When C6H5I2N (P212121) is measured, the melting point is 368 K.
When K3TbBr6 (Fm-3m) is measured, the melting point is 983 K.
When Al2TiO5 (Cmcm) is measured, the melting point is 2133 K.
When GaSb (F-43m) is measured, the melting point is 991 K.